Table 3. Gap of some solids
Material	E_g (eV)
Li2ZnGeSe4	2.5
Zn0.59Be0.41Se	3.64